Nb2Cu3O8 (P-1, induced by helicoidal magnetic order in a otherwise centrosymmetric crystal, at 10 K, from the pyroelectric current) by measurement -> electric polarisation 0.00178 μC/cm²